The conduction band of ZnGeP2 lies about 2.2 eV above its valence band. Mn3Ge is metallic, so its band gap is 0 eV. For NbGe2, the band gap is zero. Ge10Lu5Rh4 is a metal (Eg = 0 eV). TlInGe2Se6 has a 2.38 eV band gap. FeGe has no band gap: it is a metal. Gd2CuO4 is characterized by a band gap of 1.41 eV. The band gap is 2.6 eV in GdV2BiO8, against 2.55 eV in Gd2S3. The band gap in Gd2O3 amounts to 5.3 eV.